Reported measurements

composition, source, value [muB]
"Mn3Sn (P63/mmc, powder, 5 K): Ordered ferromagnetic moment (along c) per Mn/Fe atom, averaged over the site, at 5 K in Mn1.8Fe1.2Sn (40% of the Mn replaced by Fe)", experimental, 1.5
"Al(FeB)2 (Cmmm, 5 K): Saturation moment at 5 K per transition-metal atom (Fe/Mn average) with Mn on 36% of the Fe sites; 1.22 muB without Mn", experimental, 0.57
"Fe3Si (Fm-3m): Ordered moment of a Mn atom on the B site (8 Fe neighbours) of Fe3-xMnxSi with x = 0.55, close to 0 K, parallel to the Fe moments", experimental, 2.2
"MnTe (P63/mmc, powder, 250 K): Ordered Mn moment of MnTe at 250 K under 0.5 GPa hydrostatic pressure: 3.21 +/- 0.08 muB, against 3.12 muB at ambient pressure and 250 K (thermally reduced, not the saturation value)", experimental, 3.21